Band gap
- RbWTaO₆: 3.8 eV
- CsLi0.2W1.8O6: 3.5 eV